| Material | Band-gap energy (eV) |
|---|---|
| Cu2PbO2 | 1.7 |
| distrontium iridium tetroxide | 0.62 |
| yttrium iridate (Y2Ir2O7) | 0.4 |
| KAl0.33Te1.67O6 | 2.05 |
| Sr2ZnO2Cl2 | 3.66 |
| Tb4O4Se3 | 1.38 |
| zinc manganite | 1.7 |
| silver molybdate | 3.38 |
| ZnBaOS | 3.9 |
| LuFe2O4 | 0.5 |